La2Ni5B4 (C2/m) was studied experimentally, and its unit cell equals 13.41 Å³ per atom.
Fe5C2 (C2/c, powder) was studied experimentally, and its unit cell equals a = 11.588 Å, b = 4.579 Å, c = 5.059 Å.
As measured, ScN0.87O0.10 (Fm-3m, film, in the basal plane) is found to have a unit cell of a = 4.487 Å.
As measured, RbCuC2 (P4/mmm, powder) is found to have a unit cell of c = 4.925 Å.
As measured, Ag3AuSe2 (I4132) is found to have a unit cell of a = 9.95 Å, 20.52 Å³ per atom.
B2O3 (P3121) was studied experimentally, and its unit cell equals a = 4.336 Å, c = 8.34 Å.
As measured, Nb2SnC (P63/mmc, powder) is found to have a unit cell of c = 13.813 Å.
Nd2Mn3Cu9As7 (P-6, 173 K) was studied experimentally, and its unit cell equals a = 9.913 Å, c = 3.961 Å.
As measured, Na5Ga16Au10 (P63/m, 293 K) is found to have a unit cell of a = 10.754 Å, c = 11.457 Å, 18.51 Å³ per atom.
As measured, ZrPt8 (I4/mmm, polycrystal) is found to have a unit cell of a = 8.413 Å, c = 3.955 Å.
K2SrNiN6O12 (Fm-3) was studied experimentally, and its unit cell equals a = 10.506 Å, 13.18 Å³ per atom.
As measured, CaMnSiO4 (Pnma) is found to have a unit cell of b = 6.51 Å.
Zn0.7278Fe0.2722S (P63mc) was studied experimentally, and its unit cell equals a = 3.837 Å, c = 6.279 Å.
C10H4Cl2N2S (P-1, 299 K) was studied experimentally, and its unit cell equals a = 6.888 Å, b = 8.696 Å, c = 9.612 Å.
Pd (Fm-3m) was studied experimentally, and its unit cell equals a = 3.893 Å, 14.75 Å³ per atom.
As measured, ThSe (Fm-3m) is found to have a unit cell of a = 5.863 Å, 25.19 Å³ per atom.
As measured, HoAsO4 (I41/amd) is found to have a unit cell of a = 7.05 Å, c = 6.29 Å.
BaPd2As2 (I4/mmm, ThCr2Si2-type tetragonal, 300 K) was studied experimentally, and its unit cell equals a = 4.489 Å, c = 10.322 Å.
As measured, Sm (P63/mmc) is found to have a unit cell of a = 3.644 Å, c = 5.876 Å, 33.79 Å³ per atom.
As measured, Na2Te3Mo3O16 (C2, 293 K) is found to have a unit cell of 14.07 Å³ per atom.
As measured, H6C3O2 (Pnma, 110 K) is found to have a unit cell of a = 5.465 Å, b = 6.41 Å, c = 10.984 Å, 8.74 Å³ per atom.
Ca3.38Ho0.62Bi3 (I-43d, cubic anti-Th3P4, 200 K) was studied experimentally, and its unit cell equals a = 9.559 Å.
As measured, LaFeO3 (Pnma, powder) is found to have a unit cell of a = 5.551 Å, b = 7.854 Å, c = 5.545 Å.
Ag3As0.7588Sb0.2412S3 (R3c, 299 K) was studied experimentally, and its unit cell equals a = 10.87 Å, c = 8.71 Å.
Zr0.925Ti0.075O2 (P21/c) was studied experimentally, and its unit cell equals a = 5.136 Å, b = 5.18 Å, c = 5.317 Å.
Pr3ReO7 (Cmcm) was studied experimentally, and its unit cell equals a = 10.941 Å, b = 7.457 Å, c = 7.599 Å, 14.09 Å³ per atom.
BaFe2Se2O (Pmmn, powder, orthorhombic, beta-BaFe2S3 type, Pmmn setting, 300 K) was studied experimentally, and its unit cell equals a = 4.14 Å, b = 9.867 Å, c = 6.734 Å.
Tb4CdNi (F-43m, powder) was studied experimentally, and its unit cell equals a = 13.534 Å.
As measured, Na2SrP4O12 (P4/nbm) is found to have a unit cell of a = 9.838 Å, c = 5.003 Å, 12.74 Å³ per atom.
As measured, NdH6C3O9 (P-1, 293 K) is found to have a unit cell of 10.37 Å³ per atom.
Dy2W3O12 (C2/c) was studied experimentally, and its unit cell equals 13.48 Å³ per atom.
NaErS2O8 (P21/m) was studied experimentally, and its unit cell equals 12.70 Å³ per atom.